Bandgap
- Au0.5Pt0.5: 0 eV
- ScAu: 0 eV
- gold: 0 eV
- Au5Sn: 0 eV
- Cs2Au2Br6: 1.6 eV
- Rb2Au2Cd2S4: 2.81 eV